Laboratory data

| composition | lanthanide valence, experimental |
|---|---|
| YbNi2Ge2 (I4/mmm, at 18 K, by resonant x-ray emission spectroscopy, on a single crystal) | 2.86 |